{"formula": "FeH7C3SN2O2 (P-1, 273 K)", "source": "measured", "unit cell": "11.2 Å³ per atom"}
{"formula": "CaRuO3 (Cmcm, powder)", "source": "measured", "unit cell": "a = 3.12 Å, b = 9.83 Å, c = 7.3 Å"}
{"formula": "ZnO (P63mc, powder, wurtzite, 298 K)", "source": "measured", "unit cell": "a = 3.25 Å, c = 5.21 Å"}
{"formula": "NiS2 (Pa-3, 295 K)", "source": "measured", "unit cell": "a = 5.69 Å, 15.3 Å³ per atom"}
{"formula": "Ta2Ni (I4/mcm)", "source": "measured", "unit cell": "a = 6.22 Å, c = 4.87 Å, 15.7 Å³ per atom"}
{"formula": "RbBeH3 (P21/c)", "source": "measured", "unit cell": "19.4 Å³ per atom"}
{"formula": "C6H4Br2O2Se (Pc, 120 K)", "source": "measured", "unit cell": "a = 4.01 Å, b = 11.24 Å"}
{"formula": "LiBO2 (I-42d)", "source": "measured", "unit cell": "a = 4.2 Å, c = 6.51 Å"}
{"formula": "NdN (Fm-3m)", "source": "measured", "unit cell": "a = 5.1 Å, 16.6 Å³ per atom"}
{"formula": "C6H4B2Cl6N2Se (C2/c)", "source": "measured", "unit cell": "a = 14.91 Å, b = 11.57 Å, c = 9.89 Å"}
{"formula": "BaCo2P2O8 (P21/c, 298 K)", "source": "measured", "unit cell": "14.4 Å³ per atom"}
{"formula": "UIn3 (Pm-3m)", "source": "measured", "unit cell": "a = 4.6 Å, 24.3 Å³ per atom"}
{"formula": "CsP(HO2)2 (P21/m)", "source": "measured", "unit cell": "a = 7.91 Å, b = 6.38 Å, c = 4.88 Å"}
{"formula": "HoPo (Fm-3m)", "source": "measured", "unit cell": "a = 6.2 Å"}
{"formula": "Sn0.6Ca0.4S (Fm-3m)", "source": "measured", "unit cell": "a = 5.75 Å"}
{"formula": "P2Pd15 (R-3)", "source": "measured", "unit cell": "a = 7.11 Å, c = 17.09 Å, 14.7 Å³ per atom"}
{"formula": "CrCl3 (C2/m, 293 K)", "source": "measured", "unit cell": "a = 5.97 Å, b = 10.33 Å, c = 6.13 Å"}
{"formula": "La3Ag0.82SnS7 (P63)", "source": "measured", "unit cell": "a = 10.4 Å, c = 6.02 Å"}
{"formula": "Li0.9748Nb1.005O3 (R3c)", "source": "measured", "unit cell": "a = 5.15 Å, c = 13.84 Å"}
{"formula": "CaAl2Si2O8 (P-1)", "source": "measured", "unit cell": "12.9 Å³ per atom"}
{"formula": "Bi0.5Sb1.5Te3 (R-3m)", "source": "measured", "unit cell": "a = 4.3 Å, c = 30.49 Å"}
{"formula": "CeCuGe (P63/mmc)", "source": "measured", "unit cell": "a = 4.3 Å, c = 7.92 Å, 21.2 Å³ per atom"}
{"formula": "Ca2BN2F (Pnma)", "source": "measured", "unit cell": "a = 9.18 Å"}
{"formula": "CoH2C2O4 (P21/c, 105 K)", "source": "measured", "unit cell": "14.9 Å³ per atom"}
{"formula": "TlTbP2Se6 (P21, powder, 293 K)", "source": "measured", "unit cell": "a = 6.75 Å"}
{"formula": "Ca3SiO (Pnma)", "source": "measured", "unit cell": "a = 6.67 Å, b = 9.43 Å, c = 6.68 Å, 21.0 Å³ per atom"}
{"formula": "Nb2Ni3Ga (P63/mmc)", "source": "measured", "unit cell": "c = 7.92 Å"}
{"formula": "Co2CuO4 (Fd-3m)", "source": "measured", "unit cell": "a = 8.14 Å"}
{"formula": "YbB12 (Fm-3m, 100 K)", "source": "measured", "unit cell": "a = 7.46 Å, 8.0 Å³ per atom"}
{"formula": "Ce2SiS5 (P21/c)", "source": "measured", "unit cell": "22.7 Å³ per atom"}
{"formula": "C3H6O3N2 (P21/c, 200 K)", "source": "measured", "unit cell": "9.8 Å³ per atom"}
{"formula": "KAsOF4 (P21/c)", "source": "measured", "unit cell": "14.4 Å³ per atom"}